Eg(Cs₂HgSe₂) = 2.9 eV.

Tl₂Hg₃Se₄ is known to have a band gap of 1.57 eV.

Consider Cs4HgSe4HO0.5, which has a band gap of 1.7 eV.

Consider Hg0.316Cd0.684Se, which has a band gap of 1.03 eV.

Hg₅Tl₇ has no band gap: it is a metal.

For MnHg, the band gap is zero.

Cd₂Hg₂Br₂S₂ is a semiconductor whose band gap is 2.41 eV.

Eg(Hg₃AsS₄Cl) = 2.41 eV.

For CuHgSCl, Eg = 1.52 eV.

YHg₃ is a metal, with no band gap.